Cd0.245Hg0.755Te is characterized by an energy gap of 0.14 eV.

CdBr2 has a wider energy gap (4.5 eV) than CsCdInTe3 (1.78 eV).

Cd3PCl3 is characterized by an energy gap of approximately 2.7 eV.

Cd0.9716Zn0.0284Te has an energy gap of 1.53 eV.

The energy gap of CdSnO3 is 3.0 eV.